Energy gap
- Sr2CoGe2S6O: 2.77 eV
- RbGeCl3: 3.9 eV
- Si0.046Ge0.945Sn0.009: 0.7 eV
- BaGeOS2: 4.43 eV